KO3 (I4/mcm, at 298.16 K) by measurement -> formation enthalpy -260 kJ/mol